Values from experiment

compound, source, value [muB]
"Fe3N (P6322): Low-temperature saturation moment per Fe atom in ferromagnetic ε-Fe3N, from magnetisation measurements", measured, 2